| formula | elastic constant C12 [GPa], lab-measured |
|---|---|
| Bi2Te3 (R-3m, 280 K) | 21.8 |
| TaSi2 (P6422) | 78.4 |